The conduction band of K2Fe4O7 lies approximately 1.44 eV above its valence band. KCu4S2Te is a metal, with no bandgap. KHfCuS3 is a semiconductor with a bandgap of 1.7 eV. What is the bandgap of K2Ce(PO4)2? It is about 2.46 eV. The conduction band of KZrCuS3 lies about 1.4 eV above its valence band. $E_g$(K2Au2SnS4) = 2.78 eV.